NdSF possesses a bandgap of 2.6 eV.

Consider Cu3NbS3.2Se0.8, which has a bandgap of around 2.43 eV.

SrScCuS3 is characterized by a bandgap of approximately 2.24 eV.

LaRu2P2 has a bandgap of 0 eV. It is a metal.